The energy gap is 0 eV for LaMg3, 2.3 eV for La3GaS5O, 3.95 eV for La3Ga5.5Nb0.5O14, 0 eV for LaIn4Au2, 3.18 eV for LaBS3 and 0.26 eV for La2CoIrO6.